formula	unit cell (lab-measured)
NaVO3 (Cc)	13.74 Å³ per atom
CsMnF4 (P4/n, 293 K)	a = 7.944 Å, c = 6.638 Å, 17.45 Å³ per atom
RuO2 (P42/mnm)	a = 4.492 Å, c = 3.107 Å, 10.45 Å³ per atom
K3P11 (Pbcn)	a = 10.45 Å, b = 13.94 Å, c = 10.315 Å, 26.83 Å³ per atom